Ni₃Sn₄ has no bandgap: it is a metal. The conduction band of ZrNiSn lies approximately 0.46 eV above its valence band.